Band gap
- AgNbO₃: 2.8 eV
- Sn₃O₄: 2.9 eV
- GdNbO₄: 4.93 eV
- PbVO₃Cl: 2.25 eV